The accepted value for the band gap of RbSc(SeO₃)₂ is 4.9 eV. Sr₂ScO₃CuSe is a semiconductor whose band gap is about 2.95 eV. The valence and conduction bands of SrScCuS₃ are separated by 2.24 eV. ScV0.2P0.8O4 possesses a band gap of 4.18 eV. CdSc₂S₄'s band gap is around 2.3 eV. ScCu is a metal (Eg = 0 eV).